InSb is known to have a band gap of approximately 0.17 eV.

Ge2Sb2Te5 has a band gap of 0.5 eV.

Rb3Sb2Br9 is characterized by a band gap of approximately 2.48 eV.

How wide is the band gap in Ca6Sb0.94Bi1.06N2? It's about 1.1 eV.

Ag3SbS3's band gap is 1.8 eV.

How wide is the band gap in Cs3Sb0.96Bi1.04Cl9? It's 2.83 eV.

With a band gap of 2.83 eV, BiSnSbO6 is a semiconductor.

RuSbTe is known to have a band gap of about 0.5 eV.

The band gap of YbOs4Sb12 is 0 eV, as it is metallic.

TmSbPd has a band gap of 0.09 eV.